The energy gap in KHgAs amounts to 0.14 eV. It takes approximately 1.82 eV to lift an electron across the energy gap of potassium tetrabromopalladate (K₂PdBr₄). K₂Cd(SeO₃)₂ is a wide-gap material whose energy gap is 4.77 eV. Eg(K₂Cd₃Te₄) = 2.26 eV. K₂BaSnS₄ has an energy gap of about 3.09 eV. Cs1.96K0.04AgBiBr6 is characterized by an energy gap of approximately 1.75 eV. The conduction band of KAg₃Se₂ lies around 1.0 eV above its valence band. Take the energy gap of K0.5Bi0.5TiO3 to be around 3.01 eV. Take the energy gap of potassium fluoride (KF) to be 10.8 eV. KCuLa₂S₆'s energy gap is 2.4 eV.